Values from experiment

| compound | Grüneisen parameter, experimental |
|---|---|
| KF (Fm-3m, 295 K) | 1.5 |